When NaAg3S2 (Fd-3m, polycrystal, 300 K) is measured, the unit cell is a = 12.36 Å.
Researchers measured Ti2Al5Cu (Pm-3m) and found that its unit cell is a = 3.939 Å.
When C14H15N (P21/c, 293 K) is measured, the unit cell is 9.51 Å³ per atom.
Researchers measured C2H2BN10 (P-1, 193 K) and found that its unit cell is 12.09 Å³ per atom.
When C11H5S2 (P21/c, 293 K) is measured, the unit cell is 11.44 Å³ per atom.
Researchers measured KZn2BBr2O3 (R32, 293 K) and found that its unit cell is a = 4.962 Å, c = 28.199 Å.
Researchers measured C30H36Br2N2O4 (P-1, 153 K) and found that its unit cell is a = 4.681 Å, b = 8.334 Å, c = 18.206 Å.
Researchers measured La3Ni2O7 (Cmmm, 1313 stacked Ruddlesden-Popper polymorph, Cmmm setting, 295 K) and found that its unit cell is a = 5.438 Å, b = 5.47 Å, c = 20.36 Å.
Researchers measured ZrSiS (P4/nmm, tetragonal PbFCl type, 293 K) and found that its unit cell is a = 3.545 Å, c = 8.058 Å.
When Hf0.5Zr0.5B2 (P6/mmm, 76.2% dense) is measured, the unit cell is a = 3.147 Å, c = 3.491 Å.
When NaCuO2 (C2/m) is measured, the unit cell is 11.45 Å³ per atom.
Researchers measured LiGa2Ir (Fm-3m, powder, 295 K) and found that its unit cell is a = 6.032 Å.